The energy gap in FeSi₄P₄ amounts to 1.18 eV.

As0.72P0.28 possesses an energy gap of 0.17 eV.

TlDyP₂Se₆ is known to have an energy gap of 2.03 eV.

P (black) ($E_g$ = 0.3 eV) is a narrow-gap material.

What is the energy gap of copper diphosphide (CuP₂)? It is 1.55 eV.

For Pd₅P₂, the energy gap is zero.